Bi₄Br₃IO₄ has a forbidden gap of about 2.02 eV. The forbidden gap of Bi₂Rb is 0 eV, as it is metallic. BiPd is a metallic conductor, and has no forbidden gap. The forbidden gap of Bi₃Rh is 0 eV, as it is metallic. Bi₁₂SnO₂₀ is a semiconductor. Its forbidden gap is about 2.86 eV. SrBi₂Ta₂O₉ is a wide-gap material. Its forbidden gap is about 4.0 eV.